Reported measurements

According to lab measurements, AlHO2 (Pmn21, 295 K) has a transverse speed of sound of 6.4 km/s. In the laboratory, Mg2GeO4 (Pnma, polycrystal, 98.3% dense, 293 K) shows a transverse speed of sound of 4.2 km/s. In the laboratory, RbI (Fm-3m, 298 K) shows a transverse speed of sound of 1.2 km/s. In the laboratory, TiCoSb (F-43m, ceramic, half-Heusler) shows a transverse speed of sound of 3.2 km/s. In the laboratory, Co (P63/mmc, 298 K) shows a transverse speed of sound of 3 km/s. According to lab measurements, Co (P63/mmc, polycrystal) has a transverse speed of sound of 3 km/s. According to lab measurements, Nd (P63/mmc) has a transverse speed of sound of 1.6 km/s. In the laboratory, Te (P3121, polycrystal, 98% dense) shows a transverse speed of sound of 1.4 km/s. According to lab measurements, Sb2Te3 (R-3m, polycrystal, 300 K) has a transverse speed of sound of 1.8 km/s. According to lab measurements, Li (Im-3m, polycrystal, 295 K) has a transverse speed of sound of 2.3 km/s. In the laboratory, ZrMo2 (Fd-3m, polycrystal, 99.3% dense) shows a transverse speed of sound of 2.8 km/s.